| Compound | Forbidden gap (eV) |
|---|---|
| BaNb2P2O11 | 3.55 |
| europium orthoniobate | 4.73 |
| Pb2Nb2Se4O15 | 3.15 |
| RbNdTa2O7 | 4.54 |